Reported measurements

compound, source, unit cell
Cr3Pb5F19 (I4cm), experimental, "a = 14.38 Å, c = 7.41 Å, 14.2 Å³ per atom"
"Ce2PdIn8 (P4/mmm, tetragonal Ho2CoGa8-type)", experimental, "a = 4.7 Å, c = 12.2 Å"